The conduction band of TaIrSn lies 2.4 eV above its valence band.

For CsInSn2S6, E_g = 2.47 eV.

E_g(MgSnN2) = 2.3 eV.

For Ti6Sn5, the bandgap is zero.